How wide is the band gap in InAs0.76P0.24? It's around 0.61 eV. HfOsP is a metal, with no band gap. For OsSbS, E_g = 1.2 eV. OsW has no band gap: it is a metal. For Os4Al13, the band gap is zero. For LuOs3B2, the band gap is zero.